Measured properties

compound, source, unit cell
"Ba2Mn(OH)6 (P21/c, 298 K)", experimental, b = 6.333 Å
"Sr3GaAs3 (Pnma, 200 K)", experimental, "a = 12.757 Å, b = 19.268 Å, c = 6.503 Å, 28.54 Å³ per atom"